Ag₂ZnGeS₄
Bandgap: 2.5 eV

Ag₂SnTe₃
Bandgap: 0.08 eV

In2Cu0.9AgTe4
Bandgap: 0.89 eV

AgCdAsS₃
Bandgap: 2.2 eV